The band gap in YPtSb amounts to 0.16 eV. Pt0.5Ni0.5 is a metal (Eg = 0 eV). The band gap of Li₂Pt₃B is 0 eV, as it is metallic. The conduction band of Rb₂PtI₆ lies 1.33 eV above its valence band. The conduction band of PtAs₂ lies 0.5 eV above its valence band. Pr₅Si₃ is a metal, with no band gap.